In₃As₂P has a band gap of 0.7 eV.

With a band gap of about 2.81 eV, Zn₃In₂S₆ is a semiconductor.

InP has a 1.35 eV band gap.

NaInSnS₄'s band gap is 2.4 eV.

The band gap of Ag₂In₂GeSe₆ (1.55 eV) is narrower than that of SmInO₃ (4.12 eV).